ZnP2 (P41212) is a semiconductor whose band gap is about 2.21 eV. What is the band gap of AgHgPS4? It is 2.63 eV. The band gap is 2.45 eV in AlP, against 2.44 eV in CsCuPSe3. What is the band gap of RhP? It has none, as it is a metal. RhP2 exhibits a band gap of 1.0 eV. Consider MnPSe3, which has a band gap of 2.27 eV. For LaPt3P, the band gap is zero. As0.7P0.3 is a narrow-gap material with a band gap of approximately 0.28 eV. Take the band gap of Cu3PS3Se to be 2.06 eV.